Measured properties

LaNbO4 (C2/c, powder, 298 K): Enthalpy of formation from the binary oxides (La2O3, Nb2O5, Sb2O5) at 298 K per mole of monoclinic LaNbO4 with 10% of Nb replaced by Sb (negative is exothermic; ±1.53) by measurement -> value -132.85 kJ/mol
AlNi3 (Pm-3m, polycrystal, 1560 K): Partial molar enthalpy of mixing of Al in Al-rich γ'-(Ni,Pt)3Al with 25.2 at.% Pt replacing Ni (26.7 at.% Al) at 1560 K, per mole of Al, relative to pure liquid Al; negative is exothermic by measurement -> value -157.9 kJ/mol